Another example is cadmium diphosphide (CdP2), with an energy gap of around 2.02 eV. The conduction band of BaNb2P2O11 lies 3.55 eV above its valence band. Na0.3K0.7Ag2PS4 is a semiconductor whose energy gap is around 2.89 eV. How wide is the energy gap in Eu3InP3? It's 0.5 eV.